Cu₃O₄V exhibits a band gap of 1.17 eV. CuScO₂ has a 3.5 eV band gap. Cu₂OSeO₃ is characterized by a band gap of 2.5 eV. CuSeO₃ has a wider band gap (3.9 eV) than Cu₂ZnGeS₄ (orthorhombic) (2.1 eV). The accepted value for the band gap of Cu₃BiS₃ is 1.2 eV. For CuLa₃GeSe₇, the band gap is 2.0 eV. The band gap in CuPbAsS₃ amounts to 1.33 eV. UCu₂Si₂ has no band gap: it is a metal. The accepted value for the band gap of Cu₂ZnSnSe₄ is 1.0 eV.